Table 7. Band gap of some solids
Material	$E_g$ (eV)
La₂CuSbS₅	2.06
LaMgNi₄	0